With an energy gap of approximately 2.43 eV, Sr2GaO3CuS is a semiconductor. What is the energy gap of SrNi5As3? It has none, as it is a metal. Going from SrCd2P2 to Sr2WO5, the energy gap rises from 1.29 eV to 4.0 eV.